composition & method & formation enthalpy [kJ/mol] \\
\hline
C14H10 (P21, 298.15 K) & experiment & 110.1 \\
SiS2 (Ibam, 298 K) & experiment & -250 \\
Ni3TeO6 (R3, powder, 298 K) & experiment & -1265 \\
TeO2 (P43212, 298.15 K) & experiment & -322.7 \\
C6H4S4 (P21/c) & experiment & 290.8 \\
GdRu2 (P63/mmc, powder) & experiment & -65.1 \\
ThRu2 (Fd-3m) & experiment & -86.69 \\
Eu2O3 (Ia-3) & experiment & -1663 \\
YGa2 (P6/mmm, powder) & experiment & -204.3 \\
RuHf (Pm-3m) & experiment & -183.6 \\
RbF (Fm-3m, 298 K) & experiment & -549.2 \\
Fe2(SO4)3(H2O)7.75 (P21/c, powder, monoclinic kornelite, 298.15 K) & experiment & -4917 \\
CoSi (P213, give or take 0.021, at 298 K, by Knudsen effusion mass spectrometry) & experiment & -95 \\
HfAl3 (I4/mmm, powder, 300 K) & experiment & -148 \\
C2H5NO2 (P31, 298.15 K) & experiment & -528.6 \\
ZnSb (Pbca, 298 K) & experiment & -15.8 \\